The bandgap of In₄S₅ (0.9 eV) is narrower than that of InGaS₃ (2.73 eV). LiInTe₂ and InF₃ have bandgaps of 1.5 and 8.2 eV, respectively. How wide is the bandgap in CsInSnS₄? It's 2.92 eV. Ir₆In₃₂S₂₁ is known to have a bandgap of 1.48 eV. The conduction band of HgIn₂S₄ lies 2.0 eV above its valence band. InAs0.66P0.34's bandgap is 0.7 eV. The accepted value for the bandgap of AgInGeSe₄ is around 1.58 eV. The bandgap of CuIn₃Se₅ is 1.21 eV.